CoNi2S4 is a metal, with no forbidden gap.

CoGa3 is a metallic conductor, and has no forbidden gap.

What is the forbidden gap of CoP3? It is approximately 0.43 eV.

For Ti2Co, the forbidden gap is zero.